Tl₂Ge₂Se₅
Bandgap: 2.0 eV

Cu0.665Ga0.635Ge0.36S2
Bandgap: 2.28 eV

Li₃Ge₃Se₆
Bandgap: 2.08 eV

indium germanate (In₂Ge₂O₇)
Bandgap: 4.43 eV